The band gap in Al4SiC4 amounts to about 2.5 eV. For EuCu2SiS4, $E_g$ = 2.36 eV. PrRh2Si2 has a band gap of 0 eV. It is a metal. BaGa2SiS6 is characterized by a band gap of 3.75 eV. Another example is Ce2SiS5, with a band gap of around 2.34 eV. V5Si3 has no band gap: it is a metal. The conduction band of BaYSi4N7 lies around 4.9 eV above its valence band. For Na8Si46, the band gap is zero. UPd2Si2 is a metal ($E_g$ = 0 eV). The band gap of FeSi is around 0.06 eV.